Table 9. Forbidden gap of some solids
Material	E_g (eV)
Cu0.675Ga0.62Ge0.365S2	2.24
Ca2GeGa2S6O	3.15